Laboratory data

When Fe0.943O (Fm-3m) is measured, the elastic constant C44 is 45.9 GPa.